Consider SnSe0.8Te0.2, which has a band gap of about 0.6 eV.

Ag₆HgSiSe₆ is a semiconductor whose band gap is about 1.0 eV.

Cd0.56Mg0.44Se exhibits a band gap of 2.7 eV.

Pb₂V₂Se₂O₁₁ has a band gap of 2.39 eV.

It takes around 1.48 eV to lift an electron across the band gap of MnCu₂GeSe₄.

CuGa0.25In0.75Se2 is a semiconductor with a band gap of about 1.13 eV.